Laboratory data

| compound | Néel temperature [K], experimental |
|---|---|
| Er2Be2GeO7 (P-421m, from the specific heat, on a polycrystal) | 0.84 |
| ErNi2P2 (I4/mmm, give or take 0.3, of the Er moments, by neutron diffraction, on a powder, for Er) | 1.9 |
| ErAl2Ge2 (P-3m1, roughly, from heat capacity and magnetic susceptibility, on a single crystal) | 4 |
| YbMn2Si2 (I4/mmm, of the Mn moments, for Mn) | 526 |
| TbTaO4 (P2/c, from the specific heat, on a powder) | 2.1 |
| Ta2FeO6 (P42/mnm, from heat capacity and magnetisation, on a single crystal) | 8 |
| Ce7Ni3 (P63mc, of the Ce moments, by AC magnetic susceptibility, on a polycrystal, for Ce) | 1.9 |
| TbCuGe (P63mc, from magnetisation, heat capacity and resistivity, on a polycrystal) | 12 |
| GeNiU (Pnma, of the U moments, into an incommensurate order that lasts down to 41.5 K, by muon spin rotation, on a polycrystal, for U) | 51 |
| LiFeO2 (I41/amd, from the magnetic susceptibility) | 295 |
| Zn2VO(PO4)2 (I4cm, from the heat capacity, on a polycrystal) | 3.8 |
| Tb2CoGa8 (P4/mmm, of the Tb moments, from the heat capacity, on a single crystal, for Tb) | 28 |
| ErNiO3 (Pnma, of the Ni moments, from the heat capacity, on single crystals, for Ni) | 145 |
| Ba2LaRuO6 (C2/m) | 29 |
| Fe2GdGe2 (I4/mmm, of the Gd moments, by magnetisation and heat capacity, on a single crystal, for Gd) | 11 |
| YbCrO3 (Pnma, roughly, of the Cr moments, by magnetisation measurements, for Cr) | 120 |